- K2TaF7 (P21/c): unit cell (experimental) 15.75 Å³ per atom